Cs3Sb1.86Bi0.14Cl9 has a forbidden gap of around 2.88 eV. The forbidden gap of Ba2TbBiO6 is 0.92 eV. BaBiClO2 possesses a forbidden gap of around 3.71 eV. TaBe12 has no forbidden gap: it is a metal. BeSe possesses a forbidden gap of approximately 4.2 eV. Be3Al2Si6O18 is an insulator with a forbidden gap of around 8.9 eV.